Gap
- Ag₃AuTe₂: 0.58 eV
- Ag₂CdSiS₄: 2.56 eV
- AgRhO₂: 1.7 eV
- Ag₂SeO₃: 3.72 eV
- AgF: 2.8 eV
- Ag₆PS₅Br: 1.95 eV